| Crystal | Band gap (eV) |
|---|---|
| SnPbO3 | 2.8 |
| Cu2ZnSn0.8Si0.2Se4 | 1.3 |
| SnTaS2 | 0 |
| Na2Ga2SnS6 | 2.29 |
| Ge0.825Sn0.175 | 0.38 |
| Gd2Sn2O7 | 4.9 |